[measured] LiMgBi (F-43m, powder, 295 K): unit cell = a = 6.75 Å
[measured] YbTe (Fm-3m): unit cell = a = 6.36 Å
[measured] CuH9C4SCl (P21/c, 100 K): unit cell = 9.7 Å³ per atom
[measured] Pb3Au (I-42m): unit cell = a = 11.96 Å, c = 5.88 Å, 26.3 Å³ per atom
[measured] PbS (Fm-3m, powder, rock salt, 1.2 K): unit cell = a = 5.91 Å
[measured] BaVZnP2O9 (Pbca): unit cell = a = 8.81 Å, b = 9.04 Å, c = 18.54 Å, 13.2 Å³ per atom
[measured] MgNi3C0.96 (Pm-3m, 295 K): unit cell = a = 3.81 Å
[measured] TaH10C2N2F7 (C2/c, 100 K): unit cell = 9.5 Å³ per atom
[measured] YCr0.23Ge2 (Cmcm): unit cell = a = 4.12 Å, b = 15.86 Å, c = 4 Å
[measured] Sb3Rh (Im-3): unit cell = a = 9.23 Å, 24.6 Å³ per atom
[measured] Mo0.12Ni0.88 (Fm-3m): unit cell = a = 3.58 Å
[measured] UN (Fm-3m): unit cell = a = 4.89 Å, 14.6 Å³ per atom
[measured] MgH8SO8 (P21/c): unit cell = 8.8 Å³ per atom
[measured] YGa2 (P6/mmm): unit cell = a = 4.21 Å, c = 4.11 Å, 21.0 Å³ per atom
[measured] ScZn (Pm-3m): unit cell = a = 3.35 Å
[measured] Ba0.5Sr1.5Mg2Fe12O22 (R-3m, Y-type hexaferrite, hexagonal setting): unit cell = a = 5.8 Å, c = 43 Å
[measured] BaMnGaF7 (C2/c): unit cell = a = 13.81 Å
[measured] FeBi2Se2Cl3O7 (P21/m, 90 K): unit cell = 16.8 Å³ per atom
[measured] PrRuPO (P4/nmm, powder): unit cell = a = 4.02 Å, c = 8.17 Å
[measured] SbH10C2I4NO2 (P21/c, 85 K): unit cell = 16.3 Å³ per atom
[measured] GaH16C6NO (P21, 153 K): unit cell = 9.1 Å³ per atom
[measured] K4UC3O11 (C2/c): unit cell = 15.1 Å³ per atom
[measured] ZnAu2(CN)4 (P6222, 100 K): unit cell = a = 8.4 Å, c = 20.92 Å
[measured] CeRuAsO (P4/nmm): unit cell = c = 8.38 Å
[measured] Er4Ti(SeO)4 (C2/m, powder, 295 K): unit cell = b = 3.69 Å
[measured] Pr5C2Cl9 (P-1): unit cell = 23.6 Å³ per atom
[measured] DyInRh (P-62m): unit cell = a = 7.47 Å, c = 3.88 Å, 20.8 Å³ per atom
[measured] BaCu2S2 (I4/mmm, film): unit cell = a = 3.91 Å, c = 12.65 Å
[measured] MnCoP (Pnma): unit cell = a = 5.94 Å, b = 3.5 Å, c = 6.72 Å, 11.6 Å³ per atom
[measured] Ce3Cd2As6 (C2/m, 293 K): unit cell = 24.0 Å³ per atom
[measured] Al3Sc0.74Ti0.26 (Pm-3m, L12 (Cu3Au type)): unit cell = a = 4.07 Å
[measured] ThFe2Ge2 (I4/mmm, powder): unit cell = a = 4.1 Å, c = 10.22 Å